Band gap
- CrO₃: 2.0 eV
- Li₂HfTeO₆: 3.98 eV
- La₂O₃: 6.0 eV
- NaBiO₃: 2.6 eV
- MgSiO₃: 8.8 eV
- Ti0.995Cu0.005O2: 3.17 eV